LaNi9Si4 has a bandgap of 0 eV. It is a metal. LaCu2Si2 is a metal (E_g = 0 eV). LaRhSi2 has a bandgap of 0 eV. It is a metal. The valence and conduction bands of La4InSbS9 are separated by approximately 2.07 eV.